CaLa2Ti3O10 possesses a band gap of 3.4 eV. Consider LaMg0.6667Ta0.3333O3, which has a band gap of about 4.6 eV. Lanthanum sesquiselenide (La2Se3) is characterized by a band gap of 2.3 eV. For La3Ni4P4O2, the band gap is zero.